Table 2. Band gap of some solids
Material	Eg (eV)
SrIr4In2Ge4	0.25
Cu0.59Ga0.575Ge0.42S2	2.41
Cu2CdGeS1.6Se2.4	1.61
Ta5Ge3	0